| Material | E_g (eV) |
|---|---|
| Ca5In2Sb6 | 0.64 |
| AgInTe2 | 0.96 |
| Ga0.832In0.168As0.134Sb0.866 | 0.56 |
| ZnIn2Se4 | 1.82 |
| Li2In2GeSe6 | 2.3 |
| Cu0.68Ag0.3InTe2 | 0.9 |